The valence and conduction bands of Tl2InGaTe4 are separated by about 0.88 eV. Consider SrGa2Te4, which has a band gap of around 0.93 eV. FeGa2.466Al0.534 has a 0.35 eV band gap. Neodymium ferrite (NdFeO3) is a semiconductor. Its band gap is 2.06 eV. Yttrium iron garnet (Y3Fe5O12) is a semiconductor with a band gap of approximately 2.8 eV. The band gap of FeTa3S6 is 0 eV, as it is metallic. Iron (Fe) has a band gap of 0 eV. It is a metal. How wide is the band gap in FeSb2Te? It's around 0.27 eV. Iron germanium sulfide has a wider band gap (1.36 eV) than potassium dithioferrate (0.35 eV).